K2TeI6
Energy gap: 1.38 eV

KBiP2S6
Energy gap: 2.3 eV